| Material | Energy gap (eV) |
|---|---|
| RbZn2BO3Cl2 | 6.26 |
| CsHgNCl2O3 | 3.1 |
| KBa2SnS4Cl | 2.3 |
| Cs2AgTlCl6 | 1.96 |
| Sr2ZnO2Cl2 | 3.66 |
| CuCl | 3.4 |
| C16H24Cl4CuN2 | 2.53 |
| Pr3WO6Cl3 | 3.34 |
| LaBi2ClO4 | 2.79 |
| Rb2CuCl2Br2 | 1.88 |